Band gap
- Ag₅SbS₄: 1.6 eV
- C₁₄H₈S₂: 3.25 eV